AgGaSiSe4 is a semiconductor. Its bandgap is 2.63 eV.

Consider Cs2Ga2Se5, which has a bandgap of approximately 2.08 eV.

What is the bandgap of AgMo6Se8? It has none, as it is a metal.

Consider HfS0.4Se1.6, which has a bandgap of 1.35 eV.

RbSc(SeO3)2's bandgap is around 4.9 eV.

BaHgSe2 and Cu1.1Al0.9Se1.9 have bandgaps of 1.56 and 2.61 eV, respectively.

Nd2Se3 is a semiconductor whose bandgap is 1.6 eV.

GeS0.15Se0.85 is a semiconductor whose bandgap is approximately 1.21 eV.

K2Cd(SeO3)2 possesses a bandgap of approximately 4.77 eV.